| composition | value [meV], experimental |
|---|---|
| CrPS4 (C2/m, powder, 2 K): Intralayer exchange constant J2, the weaker of the two alternating Cr-Cr bonds of the chains along b, in H = sum of J Si.Sj with S = 3/2; negative is ferromagnetic | -2.09 |
| SiC (R3m, 15-layer polytype, 77 K): Ga acceptor ionization energy (level above the valence-band top) in 15R-SiC, for the shallowest of the three cubic-like Si sites; dilute Ga, about 1e18 cm-3; +/-2 meV | 305 |
| CdS (P63mc, film, 300 K): Downward shift of the near-band-edge photoluminescence energy when CdS changes from wurtzite to zinc blende, at 300 K (positive means lower in zinc blende) | 75 |
| WSe2 (P63/mmc, film, 3 layers): Depth below the conduction band minimum (positive = below) of the onset of the lowest unoccupied in-gap state of a single top-side Se vacancy in the uppermost layer of trilayer WSe2 on graphene, by tunnelling spectroscopy | 186 |
| CdTe (F-43m): Approximate acceptor level in Na-doped CdTe, measured upward from the valence-band maximum (positive means inside the gap), from the temperature dependence of the hole density; dilute doping, about 3e15 holes per cm3 at 300 K | 60 |
| Bi2S3 (Pnma, film, 5 nm): Narrowing of the direct optical band gap of a Bi2S3 sheet as its thickness increases from about 2.5 nm (gap 2.3 eV) to about 5 nm; approximate, positive means the thicker sheet has the smaller gap | 50 |
| Al2GaN3 (P63mc, film): Effective activation energy of the Si donor (depth below the conduction band, positive) in wurtzite Al0.7Ga0.3N with 6.0e19 cm-3 Si | 10 |
| Bi (R-3m, film): Effective thermal gap Eg, from resistivity ~ exp(Eg/2kT), of a Bi/Sb superlattice of 15 A Bi / 3 A Sb (period 18 A) stacked along the trigonal axis, i.e. (0001) interfaces; periods of 27 A and longer are semimetallic | 22 |
| SnO (P4/nmm, film): Apparent thermal activation energy of holes from the native acceptor in SnO, assigned to Sn vacancies (positive = level above the valence band maximum), at a room-temperature Hall hole density of 3.8e18 cm-3; an Arrhenius slope, which is half the ionisation energy if uncompensated and is lowered by acceptor-band formation | 53 |
| Bi (R-3m, film): Band gap (positive = gap, negative = band overlap) fitted to Hall carrier density versus temperature, for a Bi/Sb superlattice of 7 A Bi / 0.7 A Sb with (0001) interfaces; the same fit, of limited absolute accuracy, gives -25 meV for a pure Bi film | 5 |
| C (P63/mmc, film, 1 layer): Energy of the lower of two weak vibrational features introduced by a single three-coordinated substitutional Si atom in monolayer graphene, above its main resonance at 55 meV | 125 |
| Te (P3221): Binding energy of the shallow Sb acceptor in Sb-doped p-type tellurium (level above the valence-band top, positive = bound hole), at liquid-helium temperature in magnetic fields up to 90 kOe | 1.4 |
| ZnTe (F-43m): Hole binding energy of the isolated Au acceptor on a Zn site in ZnTe: height of its level above the valence band maximum | 271.6 |
| GaP (F-43m): Ionisation energy of the isolated Te donor on the P site in GaP: depth of its ground state below the conduction-band minimum, at dilute doping | 89.8 |
| AlGaAs2 (F-43m): Thermal activation energy of the dominant deep Si donor (depth below the conduction band, positive = inside the gap) in Si-doped AlxGa1-xAs at x of about 0.48, where it peaks against Al fraction; dilute doping | 160 |
| La2NiO4 (Cmce, film, 12 nm, 16 K): Increase of the antiferromagnetic zone-boundary magnon energy at (1/4,1/4), about 20%, when biaxial strain in the NiO2 plane goes from tensile (on SrTiO3, in-plane a = 3.905 Å) to compressive (on LaAlO3, a = 3.793 Å), a nominal change of -2.9%; positive means higher under compression | 18 |
| Si (Fd-3m): Direct fundamental band gap of Si after the change from the diamond structure to BC8 (Si-III, Ia-3), from the far-infrared absorption edge: 30 ± 3 meV. This is the gap of the BC8 phase itself, not a difference; it is narrower than diamond Si's indirect gap of 1.1 eV | 30 |
| MoSe2 (P63/mmc, nanostructure, 2 layers): Redshift (positive means lower energy) of the MoSe2 intralayer A exciton when one MoSe2 monolayer is stacked with one WSe2 monolayer (a single heterobilayer, not a repeated stack), from 1.585 eV in the lone monolayer to 1.543 eV | 42 |
| C (Fd-3m, film): Energy of the electronic transition from the ground level of the neutral phosphorus donor in diamond up to its first bound excited state | 523 |
| Te2Mo (P63/mmc): Depth of the Br-on-Te shallow donor level below the conduction band edge in bulk 2H-MoTe2 (positive = below the edge), taken as the activation energy of the resistivity between 27 and 100 K; dilute doping, about 2e18 electrons per cm3 (roughly 0.01% of Te sites) | 28 |
| Cu2O (Pn-3m, film): Depth of the donor level below the conduction band in n-type In-doped Cu2O films (positive = below the band edge), from thermally activated conduction; highest value of the reported range 620.2-713.8 meV; In content not given in the abstract | 713.8 |
| GaN (P63mc, film): Decrease of the optical band gap of wurtzite BxGa1-xN relative to GaN when 1.8% of the Ga is replaced by B (positive means the gap narrows) | 150 |
| La2NiO4 (Cmce, film, 12 nm, 16 K): Nearest-neighbour Ni-Ni exchange J1 (S = 1, each pair counted once, positive is antiferromagnetic) under nominal -1.9% compressive biaxial strain in the NiO2 plane (on LaAlO3, a = 3.793 Å against the source's bulk 3.868 Å); J1 rises with compression | 34.12 |
| InSe (R3m): Redshift (lowering, about 18 meV) of the band-edge photoluminescence peak of InSe on doping with a nominal 0.5 at.% Sn, relative to the undoped crystal; the doped crystal's peak is at 1.210 eV (positive = shift to lower energy) | 18 |
| WS2 (P63/mmc, film, 1 layer, 6 K): Spin-orbit splitting between the two upper empty in-gap levels of an isolated Cr atom replacing W in monolayer WS2 (upper level minus lower level) | 80 |
| InSe (R3m): Ionisation energy of the Si-related shallow donor in n-type InSe, as a depth below the conduction band edge (native donors give 17.6 meV in the same study) | 18.8 |
| P (Cmce): Work function of the gold substrate minus that of thick, bulk-like black phosphorus flakes lying on it (positive means the flake's is lower); 693 ± 10 meV, the bulk end of a thickness series that starts at 514 meV for one layer | 693 |
| ZnSe (F-43m, film): Thermal activation energy for freeing excitons trapped at Te centres (clusters) in ZnSe with 10% of the Se replaced by Te, from the quenching of their luminescence on warming; an electronic trapping energy, positive for bound, and the largest over Te content | 130 |
| ZrSe2 (P-3m1): Energy of the valence-band top at the A point relative to the Fermi level (negative = below it) in ZrSe2 with 2% of the Zr replaced by Ti, against -980 meV undoped; not the band gap itself | -895 |
| SiC (R3m, 15-layer polytype, 77 K): Ionisation energy of the Al acceptor (level above the valence band top) in 15R-SiC, deepest of the three cubic-like sites; dilute Al, about 1e18 cm-3; uncertainty about 7 meV | 236 |
| PbSe (Fm-3m, film, 295 K): Increase of the room-temperature band gap of PbSe when 6% of Pb is replaced by Ge (alloy minus PbSe, annealed epitaxial films) | 21 |
| Si (Fd-3m): Height of the first acceptor level (0/-) of the Cd double acceptor above the valence band edge in Cd-doped Si | 485 |